Gap
- SrCu2Sb2: 0 eV
- distrontium copper trioxide (Sr2CuO3): 1.5 eV
- YbCu2Ge2: 0 eV
- CuSm3GeS7: 2.29 eV
- LiCu3TiTe4: 1.34 eV
- LaCu6: 0 eV
- CuZn: 0 eV
- Sr2ScO3CuSe: 2.95 eV
- Cu6Ge6O18: 3.47 eV
- Ba3In2Cu2S2O5: 1.77 eV